| Compound | Bandgap (eV) |
|---|---|
| Ge₇Ir₃ | 0 |
| Ir₂Sc | 0 |
| EuIr₄In₂Ge₄ | 0.26 |
| EuIr₂ | 0 |